The forbidden gap is 1.2 eV for IrSi3As3 and 0 eV for Ge5Ir3La2.